| Compound | Eg (eV) |
|---|---|
| LuPO4 | 8.27 |
| CdP2 | 2.02 |
| YbFe4P12 | 0 |
| LiCoPO4 | 4.6 |
| AsP | 0.23 |
| KPAuSe3 | 1.93 |